Measured properties

Ni3Pb2S2 (R-3m, powder) | lab-measured | unit cell c = 13.579 Å
K2CuF4 (Cmce) | lab-measured | unit cell a = 12.734 Å, b = 5.904 Å, c = 5.904 Å, 15.85 Å³ per atom
LaClO (P4/nmm) | lab-measured | unit cell a = 4.119 Å, c = 6.883 Å, 19.46 Å³ per atom
InMnO3 (P63cm, hexagonal manganite, 296 K) | lab-measured | unit cell a = 5.891 Å, c = 11.482 Å
SrAg4Sb2 (R-3m, 295 K) | lab-measured | unit cell a = 4.74 Å, c = 25.029 Å, 23.19 Å³ per atom
TlGeS2 (Pnma) | lab-measured | unit cell a = 8.824 Å, b = 6.633 Å, c = 13.977 Å, 25.56 Å³ per atom
Mg0.5Zn0.5Al2O4 (Fd-3m) | lab-measured | unit cell a = 8.074 Å
C10H5IO3 (P-1, 100 K) | lab-measured | unit cell 11.69 Å³ per atom
Co2Ti0.8Nb0.2Al (Fm-3m) | lab-measured | unit cell a = 5.872 Å
H3C2SClO (Pnma, 150 K) | lab-measured | unit cell a = 6.117 Å, b = 6.667 Å, c = 11.315 Å, 14.42 Å³ per atom
YbB12 (Fm-3m, cubic UB12-type) | lab-measured | unit cell a = 7.469 Å
In3Cu7 (P-1) | lab-measured | unit cell 14.67 Å³ per atom
ZrSiO4 (I41/amd) | lab-measured | unit cell a = 6.626 Å, c = 5.986 Å, 10.95 Å³ per atom
PON9 (P21/c, 140 K) | lab-measured | unit cell 14.06 Å³ per atom
C9H6ClNO2 (P-1, 293 K) | lab-measured | unit cell 10.39 Å³ per atom
NaAgF4 (I4/mcm, powder) | lab-measured | unit cell a = 5.54 Å, c = 10.56 Å
Al2.328Ge0.684Ni1.988 (P-3m1) | lab-measured | unit cell a = 4.053 Å, c = 4.835 Å
RbPtF6 (R-3, 100 K) | lab-measured | unit cell a = 7.557 Å
Na2Ca0.004SO4 (Fddd, 298 K) | lab-measured | unit cell a = 5.863 Å
BaPdSn3 (I4mm, powder) | lab-measured | unit cell c = 11.174 Å
CdInBr3 (Pnma) | lab-measured | unit cell a = 9.447 Å, b = 4.105 Å
SrTi0.67Zr0.33O3 (Pm-3m) | lab-measured | unit cell a = 3.958 Å
RhP3 (Im-3) | lab-measured | unit cell a = 7.995 Å
Zn0.8Cu0.2Cr2O4 (Fddd, orthorhombic Jahn-Teller distorted spinel, 5.9 K) | lab-measured | unit cell a = 8.245 Å, b = 8.358 Å, c = 8.341 Å